[experimental] Y2O3 (Ia-3, powder): Zero-pressure bulk modulus B0 = -V dP/dV of cubic Y2O3, from an equation-of-state fit of volume against pressure up to 12 GPa with B0' = 3.2 (uncertainty 1 GPa): value = 147 GPa
[experimental] Ar (Fm-3m, 81.3 K): Adiabatic elastic constant c33 of argon in the hcp structure (instead of fcc), stabilised by 6.5% O2, at 81.3 K: value = 3.24 GPa
[experimental] Ti2CS (P63/mmc, powder): Pressure up to which the hexagonal structure was seen to persist at room temperature with no phase transition (the highest pressure reached, so a lower bound and not a transition pressure): value = 47 GPa
[experimental] Fe2B (I4/mcm, powder): Volume compression of the tetragonal phase under pressure, given as the zero-pressure bulk modulus K = -V dP/dV (positive: volume shrinks), from a third-order Birch-Murnaghan fit with K' = 2 to diffraction data taken up to about 20 GPa; the authors report a second, orthorhombic phase coexisting above about 6.3 GPa: value = 235 GPa
[experimental] GaN (P63mc): Pressure at which wurtzite GaN transforms to the rock-salt phase on compression: value = 52.2 GPa
[experimental] LaH2 (Fm-3m, powder, 295 K): Pressure at which the deuteride LaD2 (fcc at ambient pressure), compressed at room temperature, starts to disproportionate into NaCl-type LaD and deuterium-rich LaD2+δ: value = 11 GPa
[experimental] TaPbSe2 (P-6m2): Hydrostatic pressure (approximate) at which P-6m2 PbTaSe2 undergoes a first-order structural transition to its high-pressure phase, in the low-temperature limit (about 5 K and below): value = 0.25 GPa
[experimental] Li3P (P63/mmc, powder): Zero-pressure bulk modulus of hexagonal Li3P, from a third-order Birch-Murnaghan fit to its measured volume against pressure below the transition near 6 GPa (uncertainty 3 GPa, fitted with B' = 6): value = 30 GPa
[experimental] BN (P-6m2, powder): Isothermal zero-pressure bulk modulus B0 of BN in the wurtzite phase, at room temperature (fitted with dB0/dp = 4.9); the wurtzite phase's own value, not a difference: value = 375 GPa
[experimental] Li2O (Fm-3m, powder, 295 K): Pressure at which cubic antifluorite Li2O transforms to the orthorhombic anticotunnite (Pnma) phase on compression at room temperature (uncertainty 5 GPa; the reverse change occurs near 25 GPa on release): value = 50 GPa
[experimental] CaRbFe4As4 (P4/mmm, powder, tetragonal 1144 to half-collapsed tetragonal): tetragonal to half-collapsed tetragonal (As-As bonding across Ca layer): value = 6 GPa
[experimental] Sr3Fe2O5 (Immm, powder): Pressure at which the Fe2+ spin in compressed Sr3Fe2O5 falls from S = 2 to S = 1 and the order changes from antiferromagnetic to ferromagnetic (uncertainty 2 GPa); this lies above the Immm to Ammm structural change at 30 GPa: value = 34 GPa
[experimental] ScF3 (Pm-3m, powder, cubic ReO3-type to rhombohedral, 300 K): cubic Pm-3m to rhombohedral tilted phase at ambient temperature: value = 0.7 GPa
[experimental] C (Fd-3m): Young's modulus of carbon in the hexagonal diamond structure (lonsdaleite, P63/mmc): 1229 GPa, higher than the 1087 GPa of single-crystal cubic diamond. This is the hexagonal phase's own value, not a difference; the loading direction is not stated: value = 1229 GPa
[experimental] AlAs (F-43m): Pressure per unit fractional decrease in volume of zinc-blende AlAs at zero pressure (bulk modulus B0 = -V dP/dV, ±4 GPa), from the measured pressure-volume equation of state: value = 74 GPa
[experimental] H2O (P42/nmc, ice VI to ice VII, 300 K): pressure at which ice VI and ice VII coexist at room temperature: value = 2.15 GPa
[experimental] Na3Sb (P63/mmc, powder): Approximate applied pressure (compression in a high-pressure cell, not biaxial strain) at which hexagonal Na3As-type Na3Sb transforms reversibly to the cubic BiF3-type phase at room temperature: value = 2.3 GPa
[experimental] FePSe3 (R-3, powder, low-pressure to high-pressure layered honeycomb phase): quasi-isostructural transition with high-spin to low-spin crossover: value = 8 GPa
[experimental] Si2Mo (I4/mmm, powder): Pressure up to which MoSi2 keeps its body-centred tetragonal C11b structure at room temperature. This is the highest pressure reached and no phase transition was seen, so it is a lower bound on any transition pressure, not a transition: value = 41.1 GPa
[experimental] Mg2Si (Fm-3m, 295 K): Lower end of the pressure range (7 to 12.2 GPa) assigned to the Fm-3m to Pnma transition of Mg2Si on compression at room temperature, from discontinuities in electrical resistivity: value = 7 GPa
[experimental] Fe (Im-3m, bcc to hcp, 300 K): bcc to hcp transition on compression, seen as a sharp drop in thermal conductivity: value = 13 GPa
[experimental] Sr(FeAs)2 (I4/mmm, 295 K): Approximate pressure at which SrFe2As2 has transformed completely to the collapsed tetragonal phase (larger a, smaller c, same space group) at room temperature: value = 11 GPa
[experimental] Li2S (Fm-3m): Approximate pressure at which cubic antifluorite Li2S transforms reversibly to the orthorhombic anticotunnite (Pnma) phase under compression: value = 13 GPa
[experimental] Si3N4 (P63/m, powder): Approximate onset pressure of the reversible, first-order transition of beta-Si3N4 (P63/m) to delta-Si3N4 on compression at room temperature (the same paper also puts the transition at 35-36 GPa): value = 34 GPa
[experimental] GaSb (F-43m): Pressure at which zinc-blende GaSb transforms on compression to a site-disordered orthorhombic Imma phase (earlier reported as beta-tin): value = 7 GPa
[experimental] YS (Fm-3m, powder): Pressure up to which compressed YS was seen to keep its rock-salt structure; this is the highest pressure studied and no transition was found, so it is only a lower bound on any transition pressure: value = 23 GPa
[experimental] SiO2 (P3121, 873 K): Elastic constant C11 of quartz after heating changes it from the trigonal low form (P3121/P3221) to the hexagonal high form (beta, P6222/P6422), at 600 °C. An absolute value, not a difference; up from a mean measured 86.6 GPa for low quartz at room temperature: value = 115 GPa
[experimental] Na3PS4 (P-421c, powder): Pressure at which tetragonal Na3PS4 transforms to the cubic phase on compression (displacive transition): value = 14.6 GPa
[experimental] CaTe (Fm-3m, powder): Pressure above which CaTe, compressed from the rocksalt (B1, Fm-3m) phase, takes the CsCl-type (B2, Pm-3m) structure; reversible with small hysteresis, and preceded from 25 GPa by an intermediate state that is possibly a mixture of NaCl and MnP types: value = 33 GPa
[experimental] Ba(FeAs)2 (I4/mmm, powder, 300 K): Hydrostatic pressure of the first-order transition of BaFe2As2 from the tetragonal to the collapsed tetragonal phase (both I4/mmm) at 300 K, as the midpoint of the hysteresis loop; the collapsed phase is the stable one above it: value = 26 GPa
[experimental] HfO2 (P21/c, powder): Lower end of the pressure range (7 to 15 GPa) in which monoclinic HfO2 doped with 3 at.% Si turns orthorhombic on hydrostatic compression; the same range is reported for 5 and 9 at.% Si: value = 7 GPa
[experimental] LiIO3 (P63, 295 K): Zero-pressure bulk modulus B0 = -V dP/dV of α-LiIO3, from the decrease of its cell volume with pressure up to 23.0 GPa at room temperature (fitted together with B0' = 3.787): value = 39.2 GPa